Chromium germanium carbide (Cr2GeC) is a metallic conductor, and has no band gap.

How wide is the band gap in C24H66N6O3Bi3I17? It's 1.59 eV.

Scandium monocarbide (ScC) has a band gap of 0 eV. It is a metal.

For C18H42Bi2I9N3, Eg = 2.02 eV.